Experimental results

HoMn6Ge5Ga (P6/mmm) | experimental | unit cell a = 5.21 Å, c = 8.2 Å
C4HCl2KO4 (P1, 30 K) | experimental | unit cell 14.2 Å³ per atom
Ru0.93Ir0.07O2 (P42/mnm) | experimental | unit cell a = 4.48 Å, c = 3.1 Å
DyBO3 (C2/c, powder) | experimental | unit cell a = 11.38 Å, b = 6.58 Å, c = 9.61 Å
(Ta0.09Ti0.91)3AlC2 (P63/mmc) | experimental | unit cell a = 3.09 Å, c = 18.58 Å
Zr3AlC2 (P63/mmc, ceramic, 312 MAX phase) | experimental | unit cell a = 3.33 Å, c = 20.01 Å
RbAlF4 (P4/mbm) | experimental | unit cell a = 5.14 Å, c = 6.29 Å, 13.8 Å³ per atom
C10H24N2NiO10 (P-1, 118 K) | experimental | unit cell 9.1 Å³ per atom
LiFePO4F (P-1, powder) | experimental | unit cell a = 5.3 Å, b = 7.26 Å, c = 5.14 Å
Cu3C4N20H12 (P-1, 298 K) | experimental | unit cell 11.0 Å³ per atom
LuAg4 (I4/m) | experimental | unit cell a = 6.67 Å, c = 4.16 Å, 18.5 Å³ per atom
H16PbC6Br4N2 (P21/c, 173 K) | experimental | unit cell 13.4 Å³ per atom